## MnGaCo2 (Fm-3m, film, 295 K): Room-temperature saturation moment per formula unit of a Co2MnGa film with Mn and Ga randomly mixed (B2 order 89%, no L21 order by X-ray diffraction). This is the moment itself, not a change; the source compares it with 3.7 muB/f.u. for L21-ordered Co2MnGa at room temperature, so Mn-Ga disorder barely lowers it
Measured results
value: 3.67 muB/f.u.